Laboratory data

compound, source, value [Pt atoms on Nb sites per formula unit]
"Nb3Pt (Pm-3n, powder): Residual content of Pt-on-Nb antisites (±0.009 per formula unit, nearly matched by Nb-on-Pt antisites; long-range order 0.96) in near-stoichiometric Nb3Pt annealed 12 h at 1800 °C and then 10 days at 900 °C", experimental, 0.036